| Compound | $E_g$ (eV) |
|---|---|
| LiLa3SnS7 | 2.4 |
| Cu2.05Mn0.98Sn0.99Se4 | 1.21 |
| Ba4Ga4SnSe12 | 2.16 |
| Ag2BaSnS4 | 1.88 |
| Na2ZnSnS4 | 3.1 |
| K2Na2Sn3S8 | 2.38 |
| Cs2SnCl5.6Br0.4 | 3.87 |
| Cs2SnCl2.68Br3.32 | 3.55 |
| Cu3LiSn2O6 | 2.2 |
| Si0.068Ge0.916Sn0.016 | 0.71 |